For Dy₄Ti(SeO)₄, the bandgap is 0.31 eV. Take the bandgap of Sr0.95Ti0.95Cu0.05O3 to be 3.27 eV. Zr0.8Ti0.2S3 has a bandgap of 1.65 eV. The bandgap is 3.5 eV in K₂Ti₆O₁₃, against 1.65 eV in TiOBr. For LaTiO₃, the bandgap is 0.2 eV.